Values from experiment

[lab-measured] Mg2Au (Pnma): melting point = 1061 K
[lab-measured] Cd (P63/mmc): melting point = 594 K
[lab-measured] PbWO4 (I41/a): melting point = 1396 K
[lab-measured] ZnAs2 (P21/c): melting point = 1042 K
[lab-measured] Cs2S5 (P212121): melting point = 484 K
[lab-measured] Co(ReO4)2 (P-3): melting point = 1089 K
[lab-measured] Al2TiO5 (Cmcm): melting point = 2133 K
[lab-measured] C2H8CdI2N4S2 (P21/c): melting point = 428 K
[lab-measured] Na2CO3 (P63/mmc): melting point = 1131 K
[lab-measured] MnSbPt (F-43m, roughly, by melting for Czochralski growth): melting point = 1370 K
[lab-measured] Li2Ca (P63/mmc): melting point = 508 K
[lab-measured] KNO3 (R-3m): melting point = 608 K
[lab-measured] MgO (Fm-3m): melting point = 3250 K
[lab-measured] NaOH (Fm-3m): melting point = 594 K
[lab-measured] Al4Ba (I4/mmm): melting point = 1370 K
[lab-measured] NaTaO3 (Pm-3m): melting point = 2083 K
[lab-measured] C20H42 (P-1): melting point = 309.7 K
[lab-measured] BiCl3 (Pnma): melting point = 507.1 K
[lab-measured] LuBi (Fm-3m): melting point = 2093 K
[lab-measured] U (Im-3m): melting point = 1404 K
[lab-measured] FeB (Pnma): melting point = 1931 K
[lab-measured] LiGaS2 (Pna21): melting point = 1304 K
[lab-measured] SrS (Fm-3m): melting point = 2590 K
[lab-measured] HgBr2 (Cmc21): melting point = 512 K